composition, source, unit cell
Cs2HgCl4 (P1), experimental, 34.93 Å³ per atom
"RbErS2 (R-3m, 293 K)", experimental, "a = 4.026 Å, c = 22.802 Å, 26.67 Å³ per atom"